Table 3. Band gap of some solids
Material	Eg (eV)
holmium orthochromite (HoCrO3)	3.29
Cu3HoS3	1.65